Measured properties

## SiO2 (P3121): Photoelastic coefficient p11 of alpha-quartz: change of the inverse optical (electronic) permittivity along x per unit tensile strain along x, in the basal plane, other strains zero. Positive means tension lowers the permittivity. Biaxial (0001) strain acts on the in-plane component through p11 + p12
Experimental results
value: 0.16 dimensionless (per unit strain)